Laboratory data

composition, source, unit cell
Rb2MnF4 (I4/mmm), lab-measured, a = 4.2 Å
DyAgGa (Imma), lab-measured, "a = 4.521 Å, b = 7.054 Å, c = 7.798 Å"